PrZnAsO is known to have a forbidden gap of 1.9 eV. CaPd2As2 is metallic, so its forbidden gap is 0 eV. The forbidden gap of RbEuAsS3 is 2.0 eV. As is known to have a forbidden gap of about 0.3 eV. PrOs4As12 is a metallic conductor, and has no forbidden gap. It takes 0.23 eV to lift an electron across the forbidden gap of AsP. AgHgAsS3 is characterized by a forbidden gap of 1.9 eV. It takes 0.36 eV to lift an electron across the forbidden gap of InAs. How wide is the forbidden gap in CdAs2? It's approximately 1.0 eV. RuPAs is a semiconductor. Its forbidden gap is 0.8 eV.